| Crystal | E_g (eV) |
|---|---|
| CaCsFe4As4 | 0 |
| Ca0.95Mn0.05MoO4 | 3.76 |
| Ba2CaWO6 | 3.6 |
| CaCl2 | 10.5 |
| Ca3V2O8 | 3.55 |
| Ca3Ti2O7 | 3.94 |